Yb(MnSb)2 is a narrow-gap material. Its band gap is about 0.4 eV. YbVO4 possesses a band gap of 3.79 eV. For Ge2Pd2Yb, the band gap is zero. YbFe2Al10 has a band gap of 0 eV. It is a metal. YbAl2 has a band gap of 0 eV. It is a metal. YbTe's band gap is 1.8 eV.